formula & method & magnetic order \\
\hline
PtMnSb (F-43m, half-Heusler, MgAgAs-type C1b) & experiment & ferromagnetic \\
LaCoGe (P4/nmm, a Pauli paramagnet, by magnetic susceptibility, on a powder) & experiment & none \\
BaFe2As2 (Fmmm, powder, orthorhombic antiferromagnetic, 5 K) & experiment & antiferromagnetic \\
GdSiRu (P4/nmm, of the Gd moments, by magnetic measurements, at low temperature, for Gd) & experiment & ferromagnetic \\
EuCd2P2 (P-3m1, trigonal CaAl2Si2-type) & experiment & antiferromagnetic \\
Ce3Cd2As6 (C2/m, monoclinic vacancy-ordered 112 superstructure) & experiment & antiferromagnetic \\
Er2Si3Rh (P63/mmc, with spin-glass freezing alongside, down to 1.8 K, from heat capacity in magnetic fields, on a polycrystal) & experiment & antiferromagnetic \\
TbFeO3 (Pnma, orthorhombic perovskite, Pbnm) & experiment & antiferromagnetic \\